Experimental results

Experiment gives SrMoO4 (I41/a) a bulk modulus of 73 GPa.
Experiments find that HfC (Fm-3m) has a bulk modulus of 242 GPa.
Experiment gives Ag (Fm-3m) a bulk modulus of 101 GPa.
Experiments find that C4H4N6O5 (P21/c, 295 K) has a bulk modulus of 11.19 GPa.
Experiments find that CrPbO3 (Pm-3m, powder, 300 K) has a bulk modulus of 60 GPa.
Experiments find that Al(FeB)2 (Cmmm, 298 K) has a bulk modulus of 162.4 GPa.
Experiment gives V2Cu3O8 (P-1) a bulk modulus of 52 GPa.
Experiment gives FeHO2 (Pmn21, powder) a bulk modulus of 142.8 GPa.
Experiments find that Ru (P63/mmc, powder, hcp, 300 K) has a bulk modulus of 319.1 GPa.
Experiment gives Ga2S3 (Cc, powder) a bulk modulus of 49 GPa.
Experiments find that Y3Al5O12 (Ia-3d, 295 K) has a bulk modulus of 185 GPa.
Experiment gives BaF2 (Fm-3m, 298 K) a bulk modulus of 58.06 GPa.
Experiment gives CaCO3 (R-3c, powder) a bulk modulus of 67 GPa.
Experiments find that MgFe2O4 (Fd-3m, powder, inverse spinel) has a bulk modulus of 182 GPa.
Experiment gives CeTe (Fm-3m) a bulk modulus of 58 GPa.
Experiment gives Pu (C2/m, not extrapolated to zero temperature, by resonant ultrasound spectroscopy, on a polycrystal) a bulk modulus of 34.4 GPa.
Experiment gives Al0.3Fe0.7OOH (Pmn21, delta-AlOOH type, high-spin Fe3+) a bulk modulus of 164.7 GPa.
Experiments find that Ti3SiC2 (P63/mmc) has a bulk modulus of 185.6 GPa.
Experiments find that UAl3Pd2 (P6/mmm, powder, 295 K) has a bulk modulus of 159 GPa.
Experiments find that Al0.89B2 (P6/mmm, 300 K) has a bulk modulus of 170 GPa.
Experiment gives GeTe (R3m, powder) a bulk modulus of 35 GPa.
Experiments find that CoSi (P213) has a bulk modulus of 207 GPa.
Experiment gives Mn3Ge (P63/mmc, hexagonal) a bulk modulus of 66 GPa.
Experiments find that Kr (Fm-3m) has a bulk modulus of 3.61 GPa.
Experiments find that Nb0.63Mo0.37 (Im-3m, 298 K) has a bulk modulus of 199.6 GPa.
Experiment gives SrSO4 (Pnma, powder) a bulk modulus of 61 GPa.
Experiment gives LaBi (Fm-3m, powder, rock salt (B1)) a bulk modulus of 52 GPa.
Experiments find that SiO2 (P42/mnm, rutile-type (stishovite), 300 K) has a bulk modulus of 309.9 GPa.
Experiments find that SnO2 (Pa-3, powder) has a bulk modulus of 307 GPa.
Experiments find that CeO2 (Fm-3m, powder, cubic fluorite) has a bulk modulus of 202 GPa.
Experiment gives KFe2As2 (I4/mmm, powder, tetragonal ThCr2Si2-type, 300 K) a bulk modulus of 40 GPa.
Experiment gives Mg2GeO4 (Pnma, powder) a bulk modulus of 124.6 GPa.